The accepted value for the bandgap of SrHgSnS4 is 2.72 eV. The conduction band of Ba0.42Sr0.58Si2 lies 1.17 eV above its valence band.